It takes 1.65 eV to lift an electron across the band gap of Ba3FeS4Cl. BaBrF is an insulator. Its band gap is approximately 8.3 eV. For BaY2NiO5, $E_g$ = 2.3 eV. BaFe2Al9 is metallic, so its band gap is 0 eV. Ba2Mn2Sb2O is a semiconductor whose band gap is about 0.59 eV. Another example is Li2BaSiSe4, with a band gap of 2.47 eV.